{"formula": "GdBaCo2O5.49 (Pmmm, powder, layered double perovskite, 1x2x2 orthorhombic vacancy ordered, 300 K)", "source": "lab-measured", "unit cell": "a = 3.88 Å, b = 7.83 Å, c = 7.53 Å"}
{"formula": "C2H3 (P-1, 133 K)", "source": "lab-measured", "unit cell": "7.4 Å³ per atom"}